The bandgap of Y₃GaS₆ is 2.88 eV.

Co₂MnGa is a metal (Eg = 0 eV).

Cu0.645Ga0.615Ge0.38S2 has a 2.28 eV bandgap.

The valence and conduction bands of Fe1.4Ga0.6O3 are separated by 2.46 eV.

In₃GaAs₄ is known to have a bandgap of around 0.57 eV.

It takes 0.9 eV to lift an electron across the bandgap of Ga0.6In0.4As.